When KHgP3O9 (P212121) is measured, the unit cell is a = 5.622 Å, b = 11.164 Å, c = 12.46 Å, 13.96 Å³ per atom.
Researchers measured AlAsH4O6 (Pbca, 298 K) and found that its unit cell is a = 8.822 Å, b = 9.825 Å, c = 10.116 Å, 9.13 Å³ per atom.